Sr2MoO4 is metallic, so its band gap is 0 eV.

Bi2MoO6 has a 2.7 eV band gap.